Energy gap
- Ce3Cl(SiS4)2: 2.77 eV
- cerium metal (Ce): 0 eV
- CeMg: 0 eV
- CePd2Al3: 0 eV
- CeRh2Si2: 0 eV
- CeNi: 0 eV
- BaCeCuS3: 1.8 eV
- cerium dialuminide: 0 eV
- Ce2Sn5: 0 eV
- CeSn3: 0 eV